| Material | E_g (eV) |
|---|---|
| sodium metathioantimonite | 1.73 |
| Na2Ga2SiS6 | 3.93 |
| Cs2NaLu0.995Ce0.005Br6 | 6.46 |
| sodium metatantalate | 4.0 |
| NaYbO2 | 4.5 |
| Na3Si17 | 0 |